Values from experiment

According to lab measurements, CrNiSi (Pnma, powder) has a unit cell of a = 5.667 Å, b = 3.613 Å, c = 6.887 Å.